Table 4. Band gap of some solids
Material	$E_g$ (eV)
CeNiIn4	0
UNi2In	0